The conduction band of LiGaGe₂Se₆ lies 2.64 eV above its valence band.

LiNb0.94Ta0.06O3 has a 3.87 eV band gap.

With a band gap of 1.0 eV, Li₃Sb (hexagonal) is a semiconductor.

$E_g$(LiI) = 6.1 eV.

LiLu(MoO₄)₂ is a wide-gap material with a band gap of 3.58 eV.

Li₃CaMnN₃ is a semiconductor whose band gap is around 1.19 eV.